Laboratory data

| formula | value [A], experimental |
|---|---|
| Mo (Im-3m): Fe-Mo second-neighbour distance around substitutional Fe in ion-implanted bcc Mo (about 2.5 at.% Fe at peak, as implanted, with about a quarter of the neighbouring sites vacant); the second-neighbour distance in pure Mo is 3.147 A | 3.08 |